Experimental results

[measured] AgPbSbS3 (Fm-3m, 298 K): unit cell = a = 5.758 Å
[measured] C6H5N6Cl (Pc, 293 K): unit cell = 11.41 Å³ per atom
[measured] NiCr2O4 (I41/amd, powder, tetragonal distorted spinel, 100 K): unit cell = a = 5.79 Å, c = 8.546 Å
[measured] RhPb (P6/mmm): unit cell = a = 5.678 Å, c = 4.428 Å, 20.61 Å³ per atom
[measured] Mn0.93Pd0.07CoGe (P63/mmc, 295 K): unit cell = a = 4.079 Å, c = 5.285 Å
[measured] Bi1.6Sb0.4S3 (Pnma): unit cell = c = 11.185 Å
[measured] LaCo0.1Ni0.9O3 (R-3c, 295 K): unit cell = a = 5.455 Å, c = 13.142 Å
[measured] H16C6N12Cl2O (Cmc21, 210 K): unit cell = a = 16.827 Å, b = 12.3 Å, c = 6.99 Å, 9.78 Å³ per atom
[measured] CuPHO4 (R-3, 183 K): unit cell = a = 16.02 Å, c = 6.693 Å, 11.81 Å³ per atom
[measured] ZnFe2O4 (Fd-3m, polycrystal): unit cell = a = 8.455 Å
[measured] Rb4ThMo4O16 (C2/c, 293 K): unit cell = 17.84 Å³ per atom
[measured] V7Pt18 (Fm-3m): unit cell = a = 3.875 Å
[measured] CoH20S2N2O14 (P21/c, 298 K): unit cell = 8.86 Å³ per atom
[measured] Ca0.91Sr0.09Co1.86As2 (I4/mmm): unit cell = a = 3.994 Å, c = 10.372 Å
[measured] Ba3B2N4 (P212121): unit cell = a = 4.247 Å, b = 11.056 Å, c = 14.757 Å, 19.25 Å³ per atom
[measured] BaBr2 (Pnma): unit cell = a = 8.276 Å, b = 4.956 Å, c = 9.919 Å, 33.90 Å³ per atom
[measured] GdSClO4 (P21/c): unit cell = a = 9.437 Å, b = 6.576 Å, c = 6.801 Å
[measured] Dy2Si3Rh (P63/mmc): unit cell = a = 8.097 Å, c = 7.823 Å
[measured] Pb0.01Bi0.49Sb1.5Te3 (R-3m): unit cell = a = 4.297 Å, c = 30.502 Å
[measured] CeGa3Pd2 (P6/mmm): unit cell = a = 5.396 Å, c = 4.254 Å, 17.88 Å³ per atom
[measured] C9H5ClN (P21/c, 113 K): unit cell = 10.05 Å³ per atom
[measured] CuSbS2 (Pnma): unit cell = a = 6.016 Å, b = 3.797 Å, c = 14.499 Å, 20.70 Å³ per atom
[measured] Ti6Si2B (P-62m): unit cell = a = 6.801 Å, c = 3.338 Å, 14.86 Å³ per atom
[measured] Ge0.99Ti0.02Te (R3m, doped, rhombohedral, hexagonal setting, 300 K): unit cell = a = 4.163 Å, c = 10.672 Å